Another example is HgBi2S4, with a gap of about 1.41 eV.

Cs2HgSn3S8's gap is around 2.72 eV.

Another example is Pb10Ag3Sb11S28, with a gap of about 1.39 eV.

The gap is 1.8 eV in KCuCe2S6, against 1.5 eV in Pb5Sb8S17.

Eg(Cs2Sn2S6) = 2.44 eV.